Experimental results

Mn2GaCo (F-43m): Change in the total magnetic moment per Ni atom added in place of Ga in Mn2CoNixGa1-x (slope of the moment per formula unit against x; positive means the moment rises) by measurement -> value 5.92 muB per Ni atom